ZnCd4Te5 exhibits a bandgap of approximately 1.64 eV.

The bandgap of Ba2YGaTe5 is around 1.08 eV.